The bandgap is 4.6 eV for La3SnGa5O14, 3.2 eV for Li5GaSe4, 4.7 eV for strontium gallate (SrGa2O4) and 1.99 eV for In0.4Ga1.6HgSe4.